Experimental results

composition & method & Knoop hardness [GPa] \\
\hline
La3Ga5.5Ta0.5O14 (P321, (11-20) face, load 0.49 N) & experiment & 7.5 \\